Energy gap
- Zn3Ga2Te6: 1.53 eV
- Cd0.9432Zn0.0568Te: 1.55 eV
- Pd3Te: 0 eV
- Sr2Ni0.4Zn0.6TeO6: 3.86 eV
- Ba2TeO: 2.93 eV
- PbIn6Te10: 1.08 eV